Band-gap energy
- Nd₄Se₃O₄: 1.87 eV
- neodymium: 0 eV
- NdCuTeO: 2.26 eV
- neodymium monosulfide (NdS): 0 eV
- neodymium(III) selenide: 1.6 eV
- neodymium orthoferrite: 2.06 eV
- SrNdCuS₃: 1.94 eV
- neodymium tin oxide (Nd₂Sn₂O₇): 3.5 eV
- neodymium chromite: 3.1 eV
- neodymium ditelluride (NdTe₂): 0.48 eV